| Compound | E_g (eV) |
|---|---|
| Cu1.85Zn0.66Cd0.44SnS4.1 | 1.41 |
| K3Rb3Zn4Sn3Se13 | 2.6 |
| Sn (white) | 0 |
| SnI2(O3F)2 | 4.08 |
| Ca3Ir4Sn13 | 0 |
| BaCu2Ge0.3Sn0.7Se4 | 1.57 |